Band gap
- Dy: 0 eV
- Dy2Mo2O7: 0.17 eV
- Cu3DyS3: 1.6 eV
- CsDyZnS3: 3.84 eV
- Bi0.6Dy0.4VO4: 2.62 eV
- DyNiSb: 0.13 eV